Band gap
- La3Rh4Sn13: 0 eV
- Sn0.97Ni0.03O2: 3.76 eV
- LiSn: 0 eV
- Li2CoSn3S8: 1.36 eV